Pb0.975Na0.025Se0.5S0.25Te0.25's band gap is around 0.28 eV.

With a band gap of 1.19 eV, Cu2ZnSnS0.92Se3.08 is a semiconductor.

How wide is the band gap in manganese selenogallate? It's 2.5 eV.

The conduction band of ZnCr2Se4 lies 1.28 eV above its valence band.